The band gap of cesium tribromocuprate(II) (CsCuBr₃) is 1.8 eV. CsAgCl₂ is a wide-gap material. Its band gap is 4.17 eV.